Table 8. Bandgap of some solids
Material	Eg (eV)
Ag₂In₂SiSe₆	1.68
hexaindium heptasulfide (In₆S₇)	0.64
lithium indium ditelluride (LiInTe₂)	1.5
AuIn	0
indium monoantimonide (InSb)	0.17
indium monosulfide	1.9
Ce₃PtIn₁₁	0
Ba₂BiInS₅	1.55
Ag₂In₂GeSe₆	1.55
Al1.04In0.96P2	2.3